ZnSb2O6
Bandgap: 3.38 eV

Ca5In2Sb6
Bandgap: 0.64 eV

K3Sb (α)
Bandgap: 1.1 eV

Ba3SnSb2Se8
Bandgap: 0.97 eV

KSnSb
Bandgap: 0.54 eV

LaAgSb2
Bandgap: 0 eV

BiSnSbO6
Bandgap: 2.83 eV

EuRu4Sb12
Bandgap: 0 eV

Sb2Te3
Bandgap: 0.3 eV

Ba2ScSbO6
Bandgap: 4.2 eV